Some typical values of the gap are 0 eV for Mo3P, 4.84 eV for Rb3Na(MoO4)2, 0 eV for AgMo6Se8 and 0 eV for PrMo6Se8.